It takes 2.2 eV to lift an electron across the band gap of Li0.5Ag0.5GaSe2. Consider Li5AlSe4, which has a band gap of 3.65 eV.